BiCuTeO's band gap is about 0.4 eV. What is the band gap of PtTe? It has none, as it is a metal. NaSbTe2 has a band gap of 0.47 eV. La2TeO6 is characterized by a band gap of approximately 4.3 eV. Sr2CaTeO6 is a wide-gap material with a band gap of 3.75 eV. Te2I is characterized by a band gap of 0.69 eV. The band gap is 3.3 eV in Rb2Te, against 1.57 eV in Cd0.9Zn0.1Te. With a band gap of 1.4 eV, CuTeCl is a semiconductor. PbTe0.5Se0.35S0.15 has a band gap of 0.33 eV.